It takes around 4.9 eV to lift an electron across the band gap of Yb₂O₃.

The band gap of Yb₂S₃ is around 2.38 eV.

What is the band gap of YbAl₃? It has none, as it is a metal.

YbNi₄P₂ is a metallic conductor, and has no band gap.

YbS has a 1.0 eV band gap.

For NaYbS₂, the band gap is approximately 2.7 eV.

Take the band gap of CdYb₂S₄ to be around 2.5 eV.

For YbFe₄P₁₂, the band gap is zero.

The valence and conduction bands of CeYbS₃ are separated by 1.3 eV.

Consider MgYb₂S₄, which has a band gap of about 2.5 eV.